Consider Ca5Mg4(VO4)6, which has a band gap of 2.59 eV.

Ba2ZrTiO6 (E_g = 3.3 eV) is a wide-gap material.

For PbBiO2Br, E_g = 2.47 eV.

Take the band gap of Dy4O4Se3 to be 1.32 eV.

With a band gap of approximately 4.95 eV, C4H8N2O3 is a wide-gap material.

ZnTiO3 exhibits a band gap of 3.1 eV.